The conduction band of ErMnO₃ lies about 1.6 eV above its valence band.

Mn has no band gap: it is a metal.